The conduction band of Ag6HgSiSe6 lies 1.0 eV above its valence band. KHfCuSe3 is characterized by a band gap of around 1.3 eV. GeSe ($E_g$ = 1.16 eV) is a semiconductor. For Li2BaSnSe4, the band gap is approximately 2.18 eV. Cu2CdGeS3.2Se0.8 is a semiconductor with a band gap of around 1.88 eV. $E_g$(CuGa3Se5) = 1.82 eV. For GaV4Se8, the band gap is 0.17 eV. What is the band gap of PrMo6Se8? It has none, as it is a metal. The band gap of In4Se3 (0.65 eV) is narrower than that of MgSe (4.05 eV).